It takes 5.5 eV to lift an electron across the band gap of Ca₂Ge₇O₁₆. Take the band gap of Cu₇GeSe₅I to be around 1.37 eV. The band gap of Nb₅Ge₃ is 0 eV, as it is metallic. For RbBiGeS₄, the band gap is 2.23 eV. For Mn0.55Zn0.45GeN2, Eg = 2.6 eV. Na₈Pb₂(Ge₂S₆)₂ exhibits a band gap of about 2.43 eV.